According to lab measurements, MgAgSb (I-4c2) has a transverse speed of sound of 1.715 km/s.

According to lab measurements, MgSiN2 (Pna21, polycrystal) has a transverse speed of sound of 5.99 km/s.

In the laboratory, SrY2O4 (Pnma, polycrystal, 99% dense) shows a transverse speed of sound of 3.479 km/s.

According to lab measurements, V (Im-3m) has a transverse speed of sound of 2.8 km/s.